Table 3. Band gap of some solids
Material	Eg (eV)
RbVO3	3.1
RbPb2Br4I	2.94